compound, source, unit cell
AgCF3SO3 (R-3), measured, a = 5.312 Å
"PrNi2B2C (I4/mmm, tetragonal body-centred borocarbide)", measured, "a = 3.7 Å, c = 9.989 Å"
"NiSnF6 (R-3, powder)", measured, c = 13.76 Å
"Pr2SnS5 (Pbam, 293 K)", measured, "a = 7.819 Å, b = 11.214 Å, c = 3.946 Å"
"Mg5Si2O8F2 (P21/c, 296 K)", measured, 10.29 Å³ per atom
"SrLaI4 (C2/c, 293 K)", measured, b = 14.852 Å
"C2H3O (C2, 293 K)", measured, 8.90 Å³ per atom
Tl2Hg2PdCl8 (C2/m), measured, a = 11.358 Å
Rb2Pt3S4 (Fmmm), measured, "a = 6.39 Å, b = 10.84 Å, c = 13.3 Å, 25.59 Å³ per atom"
Sr5Cd3 (I4/mcm), measured, "a = 8.717 Å, c = 16.601 Å, 39.42 Å³ per atom"
BaC2S2O6F6 (C2/c), measured, 14.97 Å³ per atom
"Ba6Gd2Ti4O17 (P63/mmc, powder, 12-layer hexagonal perovskite, 300 K)", measured, a = 5.974 Å
BaPt2S3 (P41212), measured, "a = 6.765 Å, c = 12.349 Å, 23.55 Å³ per atom"
"ZnPbO3 (R3c, powder)", measured, "a = 5.416 Å, c = 14.332 Å"
HoMn6Ge5.8Ga0.2 (P6/mmm), measured, "a = 5.208 Å, c = 8.142 Å"
"SiC (P63mc, 6H polytype, 300 K)", measured, "a = 3.081 Å, c = 15.121 Å"
"C15H18S2 (P-1, 293 K)", measured, 9.75 Å³ per atom
"BiH12C6S4BrN2 (P21/c, 100 K)", measured, 13.04 Å³ per atom
"SrWO4 (I41/a, powder)", measured, c = 11.932 Å
"Cl (Cmce, 113 K)", measured, "a = 6.24 Å, b = 4.48 Å, c = 8.26 Å, 28.86 Å³ per atom"
Fe1.98Ni0.02O3 (R-3c), measured, "a = 5.03 Å, c = 13.735 Å"
"C4H8ON2 (Pnma, 100 K)", measured, "a = 9.996 Å, b = 7.133 Å, c = 6.737 Å, 8.00 Å³ per atom"
U3Si2C2 (I4/mmm), measured, "a = 3.574 Å, c = 18.882 Å"
FeAsS (P-1), measured, 14.54 Å³ per atom
RbB(CN)4 (I41/a), measured, a = 7.135 Å
"Sr2Pr(FeO3)3 (C2/c, 295 K)", measured, b = 5.483 Å
"ScTe (P63/mmc, 293 K)", measured, "a = 4.097 Å, c = 13.602 Å, 24.71 Å³ per atom"
Fe1.02Se (P4/nmm), measured, "a = 3.771 Å, c = 5.521 Å"
"CuH10C6N3 (R-3, 123 K)", measured, "a = 19.689 Å, c = 14.197 Å, 13.24 Å³ per atom"
"NiFe2O4 (Fd-3m, nanostructure)", measured, a = 8.32 Å
"Sr2NCl (R-3m, powder)", measured, "a = 3.889 Å, c = 20.898 Å"
"HfSe2 (P-3m1, 1T, 20 K)", measured, a = 3.76 Å